Measured properties

Experiment gives AgUF6 (P42/m, 100 K) a unit cell of c = 7.95 Å.

Experiments find that Pd(PbBr3)2 (P21/c) has a unit cell of a = 9.51 Å, b = 6.58 Å, c = 8.38 Å.

Experiment gives Ga4Hg11P4Cl16 (C2/m, 293 K) a unit cell of 29.1 Å³ per atom.

Experiments find that BaVO2.9 (P-3m1, 5-layer polytype) has a unit cell of a = 5.72 Å, c = 11.69 Å.

Experiment gives K2ZnC4N4 (R-3c) a unit cell of a = 8.48 Å, c = 43.14 Å, 20.3 Å³ per atom.

Experiment gives Nb2P0.8As0.2C (P63/mmc, 293 K) a unit cell of a = 3.3 Å, c = 11.65 Å.

Experiments find that La8Ni4Br7 (C2/m, 293 K) has a unit cell of 27.1 Å³ per atom.

Experiments find that TbB2C2 (P4/mbm, polycrystal) has a unit cell of c = 3.59 Å.

Experiment gives C6H19PO7N4 (P21, 130 K) a unit cell of 8.4 Å³ per atom.

Experiment gives In2AsPt8 (P4/mmm, powder) a unit cell of a = 3.99 Å, c = 11.11 Å.

Experiments find that PrBi2IO4 (P4/mmm) has a unit cell of a = 3.97 Å, c = 9.62 Å, 18.9 Å³ per atom.

Experiment gives Ti0.74Mg0.26N (Fm-3m, film) a unit cell of a = 4.25 Å.

Experiments find that Co(AsO3)2 (P-31m, powder) has a unit cell of a = 4.78 Å, c = 4.5 Å.

Experiments find that Zr5Co4Ni (Pm-3m) has a unit cell of a = 3.2 Å.

Experiments find that LaAl2Ge2 (P-3m1) has a unit cell of a = 4.3 Å, c = 7.01 Å, 22.4 Å³ per atom.

Experiment gives CuCrPt6 (Pm-3m) a unit cell of a = 3.87 Å.

Experiment gives K3NaP2O6F2 (P-3m1) a unit cell of a = 5.76 Å, c = 7.37 Å, 15.1 Å³ per atom.

Experiments find that H6C5N2O4 (Pnma, 200 K) has a unit cell of a = 7.74 Å, b = 14.97 Å, c = 5.49 Å, 9.4 Å³ per atom.

Experiment gives HfNbTaTiVC5 (Fm-3m, ceramic, rock-salt, disordered metal sublattice) a unit cell of a = 4.42 Å.

Experiment gives H5C5N2Cl (P21/c, 100 K) a unit cell of 10.4 Å³ per atom.

Experiment gives Tm2CuB4O10 (P21/c) a unit cell of 8.9 Å³ per atom.

Experiment gives C8H9NO4S (P-1, 296 K) a unit cell of 10.4 Å³ per atom.

Experiments find that C9H6N2OS2 (P-1, 293 K) has a unit cell of 11.8 Å³ per atom.

Experiments find that SrGaSnH (P3m1) has a unit cell of a = 4.48 Å, c = 5.19 Å, 22.6 Å³ per atom.